## Ba5Nb4O15 (P-3m1, powder)
Experimental results
unit cell: a = 5.79 Å, c = 11.79 Å